Ba2GaSe4 has a band gap of approximately 1.63 eV. E_g(Cs2SnAs2Se9) = 1.45 eV. For copper zinc silicon selenide (Cu2ZnSiSe4), the band gap is 2.2 eV. BiCuSeO has a 0.8 eV band gap.